The bandgap is 0 eV for GdCo9Si4, 0 eV for ScPdSi, 0 eV for CePt2Si2, 0 eV for TaReSi, 0 eV for NbReSi, 2.6 eV for Si6O3H6, 0.26 eV for CaMgSi, 0 eV for CaAlSi, 2.3 eV for Os2Si3 and 1.2 eV for Ir3Si5.